What is the band gap of vanadium dodecaberyllide? It has none, as it is a metal.

For Nb₃Be, the band gap is zero.

Beryllium (Be) has no band gap: it is a metal.

For uranium beryllide (UBe₁₃), the band gap is zero.

The band gap of NbBe₁₂ is 0 eV, as it is metallic.

CsBe₂BO₃F₂'s band gap is 8.23 eV.